## Al0.411Ga0.589As (F-43m, zinc blende, photoluminescence, 293 K)
Measured results
band gap: 1.94 eV

## Sr0.95Ti1.05O2.73N0.112 (Pm-3m, film, optical transmittance)
Measured results
band gap: 3.38 eV

## LiTaO3 (R3c, UV absorption edge)
Measured results
band gap: 4.71 eV

## BaBrF (P4/nmm, excitation spectrum threshold)
Measured results
band gap: 8.3 eV

## Sr2.6Bi0.267V2O8 (R-3m, UV-visible diffuse reflectance, 295 K)
Measured results
band gap: 3.15 eV

## GaAs (F-43m, film, photoluminescence peak at 10-300 K, 0 K)
Measured results
band gap: 1.52 eV

## TiO2 (I41/amd, nanostructure, anatase, UV-Vis diffuse reflectance)
Measured results
band gap: 3.13 eV

## GdFeO3 (Pnma, powder, UV-vis absorption)
Measured results
band gap: 2.21 eV